Values from experiment

formula	unit cell (experimental)
AgI (P63mc)	a = 4.59 Å, c = 7.52 Å, 34.30 Å³ per atom
Sr2Sn (Pnma)	a = 8.401 Å, b = 5.378 Å, c = 10.078 Å, 37.94 Å³ per atom
KGaAs2O7 (P-1)	a = 6.271 Å, b = 6.376 Å, c = 8.169 Å
Sr3LiRuO6 (R-3c)	a = 9.629 Å, c = 11.096 Å